Table 8. Band gap of some solids
Material	Eg (eV)
yttrium monosilicate	6.69
strontium stannate (SrSnO3)	4.16
SiHO0.14	2.47
YSeBO2	3.45